{"formula": "YNi2B2C (I4/mmm): Slope of the superconducting transition temperature (Tc = 15.1 K) with uniaxial pressure in the (001) plane, along [110], at zero pressure: dTc/dp_ab, from the measured jumps in thermal expansion and heat capacity by the Ehrenfest relation. Pressure is positive in compression, so in-plane compression lowers Tc and tension raises it. It is for stress along one in-plane axis; equal biaxial stress gives twice this", "source": "measured", "value [1e-2 K/kbar]": -0.74}